Measured properties

Nb3Pt (Pm-3n, powder): Residual content of Pt-on-Nb antisites (±0.009 per formula unit, nearly matched by Nb-on-Pt antisites; long-range order 0.96) in near-stoichiometric Nb3Pt annealed 12 h at 1800 °C and then 10 days at 900 °C by measurement -> value 0.036 Pt atoms on Nb sites per formula unit